Another example is C24H66N6O3Bi3I17, with a band gap of around 1.59 eV. Eg(SnSe0.87S0.1I0.03) = 0.93 eV. Tl4CdI6 is a semiconductor. Its band gap is around 2.8 eV. The band gap of Pb3.0SBr2.6I1.5 is 2.33 eV.